Table 8. Gap of some solids
Material	$E_g$ (eV)
Cs3Bi2Br4.44I4.56	2.13
Cs2Sn0.25Ti0.75Br6	1.81
Cs₂Sn₂S₆	2.44
Cs₂NaBiCl₆	3.42
CsGeB₃O₇	5.76
CsInSnS₄	2.92